Reported measurements

compound, source, refractive index
"FeSiO3 (Pbca, at 589 nm, greatest principal value)", experimental, 1.8
"PbWO4 (I41/a, at 589 nm, in the basal plane)", experimental, 2.3
"SiO2 (P3221, at 589 nm, in the basal plane)", experimental, 1.5
"SrSiO3 (C2/c, at 589 nm, greatest principal value)", experimental, 1.6
"KBr (Fm-3m, at 1701.2 nm, 295 K)", experimental, 1.5
"KIO4 (I41/a, powder, at 589 nm, along c)", experimental, 1.6
"Fe0.7Mg0.2Mn0.1O2H2 (P-3m1, at 589 nm, in the basal plane)", experimental, 1.7